The valence and conduction bands of BaTi(PO₄)₂ are separated by 3.8 eV. CuGa0.3Al0.7O2 possesses a bandgap of approximately 2.1 eV. Bi₂InNbO₇ has a 2.7 eV bandgap. Take the bandgap of ScCuCa0.03O2 to be around 3.9 eV. Zn₃Ta₂O₈ (Eg = 4.5 eV) is a wide-gap material. The accepted value for the bandgap of NaYbO₂ is 4.5 eV.